Reported measurements

| compound | hole mobility [cm²/(V s)], measured |
|---|---|
| Cu1.85Zn1.06Sn1.02S4.07 (I-4, 8.1e+17 carriers per cm³, Hall, 300 K) | 45 |